How wide is the band gap in K₂HgSnSe₄? It's around 2.01 eV. Another example is K₂Cd₂Te₃, with a band gap of about 1.93 eV. The conduction band of K₂Fe₄O₇ lies 1.44 eV above its valence band. KCaF₃ has a 10.86 eV band gap.